Another example is NaIn₅S₈, with a band gap of approximately 2.4 eV. For NaSc(SeO₃)₂, the band gap is around 5.5 eV. Take the band gap of Na₃Sb to be around 1.1 eV. For Na₂SrSnS₄, Eg = 3.12 eV. The band gap is 4.5 eV in NaAl(MoO₄)₂, against 4.2 eV in Na₂SnO₃.